CuInGeSe₄'s gap is 1.26 eV. Ba₂YInSe₅ is a semiconductor. Its gap is 2.31 eV. The gap of CuInS₂ is approximately 1.53 eV. The conduction band of CsInSn₂Se₆ lies about 1.78 eV above its valence band. The conduction band of In₂Ge₂O₇ lies 4.43 eV above its valence band. $E_g$(BaIn₂Se₄) = 2.62 eV.